Energy gap
- Ba2Cd(BO2)6: 4.59 eV
- BaZnGeSe4: 2.46 eV